How wide is the forbidden gap in CuInSe₂? It's 1.02 eV. With a forbidden gap of 1.8 eV, CuBi(WO₄)₂ is a semiconductor.